Pt2Si2Y has no gap: it is a metal.

PuPt3 is metallic, so its gap is 0 eV.

La3Pt4 is metallic, so its gap is 0 eV.

The gap of PtZr is 0 eV, as it is metallic.

What is the gap of Ta3Pt? It has none, as it is a metal.

MgPtSi is a metal ($E_g$ = 0 eV).

BiPt is metallic, so its gap is 0 eV.

YPtSb possesses a gap of 0.16 eV.

For Mn3Pt, the gap is zero.

LaPtBN has a gap of 0 eV. It is a metal.